How wide is the bandgap in neodymium orthochromite (NdCrO3)? It's approximately 3.1 eV. Manganese chromite (MnCr2O4) has a bandgap of 2.5 eV. Chromium disilicide is characterized by a bandgap of around 0.35 eV. It takes 0.64 eV to lift an electron across the bandgap of Ba2Cr4GeSe10. Chromium(III) oxide has a bandgap of 3.4 eV. For chromium tantalate, $E_g$ = 2.82 eV. How wide is the bandgap in chromium diantimonide (CrSb2)? It's approximately 0.16 eV. Cr3Ru is a metal ($E_g$ = 0 eV). Cr5B3 is metallic, so its bandgap is 0 eV. CuCr2Se4 has no bandgap: it is a metal.